Researchers measured GaAs (F-43m, at 298 K, by tin solution calorimetry) and found that its formation enthalpy is -87.8 kJ/mol.

Researchers measured YRh2 (Fd-3m, by direct-synthesis calorimetry) and found that its formation enthalpy is -196 kJ/mol.

When Lu2O3 (Ia-3, powder, 298 K) is measured, the formation enthalpy is -1878 kJ/mol.

When Ca4Al6O12(SO4) (Pcc2, powder, mainly orthorhombic ye'elimite with minor cubic polymorph, 298.15 K) is measured, the formation enthalpy is -8524 kJ/mol.